{"formula": "Mg0.457Mn0.543SiN2 (Pna21, wurtzite-type superstructure, orthorhombic, diffuse reflectance, 300 K)", "source": "experimental", "band gap [eV]": 3.6}
{"formula": "Ag2S (P21/c, powder, diffuse reflectance spectroscopy)", "source": "experimental", "band gap [eV]": 0.92}
{"formula": "Pb0.939Sr0.061Te (Fm-3m, rock salt, FTIR transmission, 300 K)", "source": "experimental", "band gap [eV]": 0.39}
{"formula": "Bi2MoO6 (Pca21, powder, orthorhombic Aurivillius, UV-vis diffuse reflectance)", "source": "experimental", "band gap [eV]": 2.56}
{"formula": "BiBrO (P4/nmm, nanostructure, 28 nm, UV-vis diffuse reflectance)", "source": "experimental", "band gap [eV]": 2.69}
{"formula": "Ni0.962Nb0.038O (R-3m, film, optical transmittance)", "source": "experimental", "band gap [eV]": 3.7}
{"formula": "InAs0.66P0.34 (F-43m, photoluminescence and transmission, 0 K)", "source": "experimental", "band gap [eV]": 0.7}
{"formula": "Cd0.9Be0.1Te (F-43m, piezoelectric photothermal spectroscopy)", "source": "experimental", "band gap [eV]": 1.72}